YbPd2Si2 is a metal ($E_g$ = 0 eV).

PdTe is metallic, so its band gap is 0 eV.

What is the band gap of YbPd2Sn? It has none, as it is a metal.

Pd16S7 has no band gap: it is a metal.

What is the band gap of Pd? It has none, as it is a metal.

Pd2SnU2 has no band gap: it is a metal.

CaPd2P2 is metallic, so its band gap is 0 eV.

PdSn has a band gap of 0 eV. It is a metal.

It takes 1.6 eV to lift an electron across the band gap of PdS.

The band gap of Pd2ZrIn is 0 eV, as it is metallic.